Band gap
- magnesium metaniobate (MgNb₂O₆): 4.2 eV
- Sr₅Nb₄O₁₅: 4.04 eV
- CsNdNb₂O₇: 3.64 eV
- Pr₄Se₃O₄: 1.87 eV
- lanthanum tantalum oxynitride (LaTaON₂): 2.0 eV
- Rb1.54Cu0.77Ti7.23O16: 2.35 eV